Table 7. Band gap of some solids
Material	$E_g$ (eV)
TiOCl	1.8
Cs2KBiCl6	3.35
KCl	8.5
NaCl	8.7
CaCl2	10.5
Ca3Cu2O4Cl2	1.4
WO2Cl2	2.8
NaBi3O4Cl2	3.04
LaCl3	7.0
Cs2SnCl2.35Br3.65	3.4